Measured properties

| compound | unit cell, measured |
|---|---|
| TiO (C2/m) | 10.80 Å³ per atom |
| AlFe (Pm-3m) | a = 2.91 Å, 12.32 Å³ per atom |
| H16PbC4Br4N2O2 (Pbcn, 293 K) | a = 8.463 Å, b = 8.647 Å, c = 19.918 Å, 12.56 Å³ per atom |
| SnS1.66Se0.34 (P-3m1, CdI2-type hexagonal) | a = 3.663 Å |